Another example is Ti0.77Ge0.23O2, with a band gap of 3.03 eV. With a band gap of about 2.9 eV, Sr3Sc2Cu2Se2O5 is a semiconductor. The valence and conduction bands of Sm2O3 are separated by about 5.0 eV. The band gap is 2.5 eV in RbAu(IO3)4, against 1.1 eV in BiNiO3. RbCdCO3F is known to have a band gap of about 5.35 eV. GdAlO3 is known to have a band gap of 7.08 eV. The conduction band of Sn3O4 lies 2.9 eV above its valence band. YbNbO4 has a band gap of about 4.9 eV. HoFe0.5Cr0.5O3 has a 1.94 eV band gap.